C6H6 is known to have a forbidden gap of approximately 8.0 eV. Take the forbidden gap of C24H56BiI9N4 to be about 1.58 eV. NiOOH is characterized by a forbidden gap of 1.75 eV. Take the forbidden gap of H2 to be approximately 15.0 eV. Ba1.812H2.618Br is a wide-gap material whose forbidden gap is around 3.1 eV. How wide is the forbidden gap in Ba1.764H2.529I? It's approximately 3.1 eV. For C14H10, Eg = 3.9 eV. Cu6Ge6O24H12 is a wide-gap material with a forbidden gap of 3.76 eV. RbSmGeSe4 is a semiconductor with a forbidden gap of 2.2 eV. Ta5Ge3 has no forbidden gap: it is a metal.